| Compound | $E_g$ (eV) |
|---|---|
| B4Ru4Y | 0 |
| Co2B | 0 |
| Mn2AlB2 | 0 |
| B (β-rhombohedral) | 1.56 |